Co2MnGa is a metal, with no band gap.

The band gap of CoAs is 0 eV, as it is metallic.

Co2O3 is characterized by a band gap of 1.8 eV.

Co2CrAl is a metal, with no band gap.

The band gap of CoB is 0 eV, as it is metallic.

LaCoAsO is a metal, with no band gap.